Values from experiment

Al2CdS4 (I-4, powder, along c, 300 K): Lattice constant c of defect-chalcopyrite CdAl2S4 under 9.9 GPa of hydrostatic pressure (not biaxial strain), down from 10.085 Å at 1 atm | lab-measured | value 9.664 Å